Values from experiment

composition & method & saturation moment per atom [μB] \\
\hline
MnCoGe (P63/mmc, hexagonal Ni2In-type) & experiment & 0.9267 \\
Co2MnGa (Fm-3m, 5 K) & experiment & 1.035 \\
Mn1.6Fe1.4Sn (P63/mmc, 5 K) & experiment & 1.192 \\
Sm0.65Sr0.35MnO3 (P2/c, ceramic, monoclinically distorted perovskite, 39 K) & experiment & 0.68 \\
NdGaSi (I41/amd, tetragonal alpha-ThSi2 type, Ga/Si disordered, 2 K) & experiment & 0.9667 \\
YbCo2Si2 (I4/mmm, along c, 0.05 K) & experiment & 0.136 \\
NdBRh3 (Pm-3m, polycrystal, 2 K) & experiment & 0.46 \\
Zn(CrS2)2 (Fd-3m, 1.5 K) & experiment & 0.8571 \\
Cu2MnIn (Fm-3m) & experiment & 1 \\
Co2TiSn (Fm-3m, film, L2_1 full Heusler) & experiment & 0.495 \\
EuZn2Ge2 (I4/mmm, powder, 2 K) & experiment & 1.32 \\
Fe3S4 (Fd-3m, powder, 10 K) & experiment & 0.4843 \\
Co1.8MnGa1.2 (Fm-3m, 5 K) & experiment & 0.7425 \\
MnGeCoRu (Fm-3m, 5 K) & experiment & 1.025 \\
Co1.875Mn0.125FeGe (Fm-3m, 5 K) & experiment & 1.462 \\
EuCu2As2 (I4/mmm, ThCr2Si2-type body-centred tetragonal) & experiment & 1.352 \\
Gd (P63/mmc) & experiment & 7.55 \\
ErPd2Si2 (I4/mmm, along c, 1.8 K) & experiment & 1.52 \\
Pr2Co3Ge5 (Ibam, along c, 1.8 K) & experiment & 0.366 \\
CrSBr (Pmmn, orthorhombic layered van der Waals) & experiment & 0.9167 \\
CoFeMnSi (F-43m, 5 K) & experiment & 1.025 \\
EuCu1.82Sb2 (P4/nmm, along c, 1.8 K) & experiment & 1.405 \\
Pr2NiMnO6 (P21/c, ceramic, monoclinic double perovskite, 10 K) & experiment & 0.495 \\
Sc0.78Nb0.22Fe2 (P63/mmc, 4 K) & experiment & 0.8867 \\